Laboratory data

Q: What unit cell has been measured for Pu5Rh4 (Pnma)?
A: a = 7.28 Å, b = 14.33 Å, c = 7.42 Å, 21.5 Å³ per atom.

Q: What unit cell has been measured for LaCrGe3 (P63/mmc, powder, hexagonal perovskite, 5 K)?
A: a = 6.17 Å, c = 5.75 Å.

Q: What unit cell has been measured for TiMnO3 (R-3)?
A: a = 5.14 Å, c = 14.28 Å, 10.9 Å³ per atom.

Q: What unit cell has been measured for C7H7BrN2O (P-1, 295 K)?
A: a = 7.27 Å, b = 7.71 Å, c = 8.4 Å.

Q: What unit cell has been measured for C6H10Br2N2Pt (P21/c, 190 K)?
A: a = 10.04 Å, b = 9.07 Å, c = 11.49 Å.

Task: give the experimental result for MgSnB2O6 (R-3).
Answer: unit cell a = 4.71 Å, c = 14.93 Å, 9.5 Å³ per atom

Q: What unit cell has been measured for Ba3Al2F12 (Pnnm)?
A: a = 9.88 Å, b = 10.2 Å, c = 9.52 Å, 14.1 Å³ per atom.

Q: What unit cell has been measured for La2SrCu2O6.03 (I4/mmm)?
A: a = 3.86 Å, c = 19.94 Å.

Task: give the experimental result for U (Im-3m).
Answer: unit cell a = 3.53 Å, 22.0 Å³ per atom

Q: What unit cell has been measured for C4H8N2O2S (P-1, 173 K)?
A: c = 8.69 Å.

Task: give the experimental result for Ce2GaRh2 (Cmce, 295 K).
Answer: unit cell a = 5.85 Å, b = 9.62 Å, c = 7.49 Å

Q: What unit cell has been measured for TbPO4 (I41/amd)?
A: a = 6.93 Å, c = 6.06 Å.

Q: What unit cell has been measured for MgFe2O4 (Fd-3m, 298 K)?
A: a = 8.38 Å.

Q: What unit cell has been measured for AlSbO4 (P42/mnm)?
A: a = 4.51 Å.

Task: give the experimental result for C6H7O3N3 (P21/c, 100 K).
Answer: unit cell 9.1 Å³ per atom

Task: give the experimental result for Ge3Bi4O12 (I-43d).
Answer: unit cell a = 10.5 Å, 15.2 Å³ per atom

Task: give the experimental result for Fe2.41Al0.35O4 (Fd-3m).
Answer: unit cell a = 8.34 Å

Task: give the experimental result for Na4H6Se2O11 (Fdd2, 100 K).
Answer: unit cell a = 8.63 Å, b = 35.21 Å, c = 6.75 Å, 11.2 Å³ per atom

Q: What unit cell has been measured for Ti3AlN (Pm-3m, powder)?
A: a = 4.11 Å.

Task: give the experimental result for Ba3MgNb2O9 (P-3m1).
Answer: unit cell a = 5.78 Å, c = 7.09 Å, 13.6 Å³ per atom

Task: give the experimental result for Ni2.94Ge0.3Al0.76 (Pm-3m).
Answer: unit cell a = 3.58 Å

Q: What unit cell has been measured for FeTe0.85S0.15 (P4/nmm, 300 K)?
A: a = 3.81 Å, c = 6.24 Å.

Q: What unit cell has been measured for H16C6Br2N2O (Pca21, 150 K)?
A: a = 12.38 Å, b = 8.32 Å, c = 9.88 Å, 9.4 Å³ per atom.

Q: What unit cell has been measured for CoH13C6N2Cl3 (P21, 293 K)?
A: 10.3 Å³ per atom.